Going from BaZrS₃ to Ba₃LaNb₃O₁₂, the band gap rises from 1.81 eV to 4.07 eV.

Na₂Ba₆Si₄₆ is metallic, so its band gap is 0 eV.

BaHf0.365Zr0.635S3 possesses a band gap of around 1.89 eV.

Ba₂Ti₂Fe₂As₄O is a metal (Eg = 0 eV).

Take the band gap of Ba₂DySbO₆ to be 4.52 eV.

The conduction band of Ba(CuSe)₂ lies 1.63 eV above its valence band.

What is the band gap of Ba₂SnS₃F₂? It is 3.21 eV.

What is the band gap of Ba₂SnSe₃F₂? It is 2.49 eV.

CsBa₂SnS₄Cl possesses a band gap of approximately 2.6 eV.